PbS0.5Se0.5's band gap is 0.33 eV.

PbIn6Te10 is a semiconductor with a band gap of approximately 1.08 eV.

CsPbBr0.9Cl2.1 is characterized by a band gap of 2.72 eV.

$E_g$(Sr2PbO4) = 1.75 eV.